According to lab measurements, ZrO2 (P21/c, powder, 298 K) has a bulk modulus of 159 GPa.
According to lab measurements, MgGeO3 (R3c, powder) has a bulk modulus of 213 GPa.
According to lab measurements, Si3N4 (Fd-3m, ceramic, cubic spinel (gamma)) has a bulk modulus of 303.4 GPa.
According to lab measurements, TiOCl (P21/m, low-pressure spin-Peierls phase, 6 K) has a bulk modulus of 34 GPa.
According to lab measurements, GaSe (P-6m2, give or take 2, by compression) has a bulk modulus of 34 GPa.
In the laboratory, Bi2Te3 (R-3m, alpha, rhombohedral tetradymite) shows a bulk modulus of 32.5 GPa.
In the laboratory, CO (P63/mmc, 67.6 K) shows a bulk modulus of 1.338 GPa.
According to lab measurements, V3Ge (Pm-3n, 4.2 K) has a bulk modulus of 173 GPa.
According to lab measurements, TaC0.994 (Fm-3m) has a bulk modulus of 344 GPa.
In the laboratory, GeSe (Pnma) shows a bulk modulus of 37.9 GPa.
According to lab measurements, CdO (Fm-3m, powder) has a bulk modulus of 150 GPa.
In the laboratory, NiH2SO5 (C2/c) shows a bulk modulus of 63.4 GPa.